Reported measurements

composition, source, elastic constant C13 [GPa]
"LiNbO3 (R3c, 296 K)", experimental, 68.11
AlPO4 (P3221), experimental, 14.6
MgSiO3 (Pnma), experimental, 125
Mo5SiB2 (I4/mcm), experimental, 197